| Crystal | Band gap (eV) |
|---|---|
| Sr2ZnGe2OS6 | 3.3 |
| GeAs | 0.8 |
| Lu(FeGe)2 | 0 |
| Cu1.95Zn1.00Ge0.37Si0.64Se4 | 1.78 |
| Na2Ga2GeS6 | 3.29 |
| ZnGeN2 | 3.3 |